TlPb2Br3I2
Bandgap: 2.53 eV

stannic iodate
Bandgap: 3.96 eV